Band-gap energy
- Ta₇Fe₃B₈: 0 eV
- FeAsSe: 0.6 eV